Measured properties

[experimental] ZnCu2SnSe4 (I-42m, powder): Approximate Si fraction x in Cu2ZnSn1-xSixSe4 at which the room-temperature structure changes from tetragonal to orthorhombic as Si replaces Sn (samples were tetragonal up to x = 0.5 and orthorhombic from x = 0.7): value = 0.6 Si fraction of the Sn sites